Pb14As6S23 is characterized by a bandgap of 1.38 eV. Nb2PdS5 has a bandgap of 0 eV. It is a metal.